Some typical values of the band gap are 3.1 eV for Ba0.6Sr0.4TiO3, 4.95 eV for SmNbO₄, 3.21 eV for Bi₂TeO₅, 3.6 eV for BiOF, 7.4 eV for H₂O, 3.45 eV for YSeBO₂, 2.96 eV for V₂Zn₃O₈, 5.64 eV for Ba₃Lu₄O₉, 3.9 eV for CdTeO₃ and 1.82 eV for FeAgO₂.